For LiLaSiS4, the energy gap is approximately 3.71 eV. The energy gap in Li3CaMnN3 amounts to 1.19 eV. Consider Li2SrGeS4, which has an energy gap of around 3.75 eV. LiSn is a metallic conductor, and has no energy gap.